What is the energy gap of Rb₆(PS₅)(P₂S₁₀)? It is around 2.3 eV.

For cadmium diphosphide (CdP₂), the energy gap is around 2.02 eV.

For silicon phosphide, the energy gap is about 1.71 eV.

Zn₃(PS₄)₂ has a wider energy gap (3.3 eV) than Ag₆PS₅Cl (2.01 eV).

The accepted value for the energy gap of cadmium phosphorus triselenide (Cd₂P₂Se₆) is approximately 2.28 eV.

EuFe₂P₂ is a metal ($E_g$ = 0 eV).

Lead hexathiohypodiphosphate is a semiconductor with an energy gap of 2.57 eV.

How wide is the energy gap in GaAs0.6P0.4? It's 1.91 eV.

The conduction band of AsP lies about 0.23 eV above its valence band.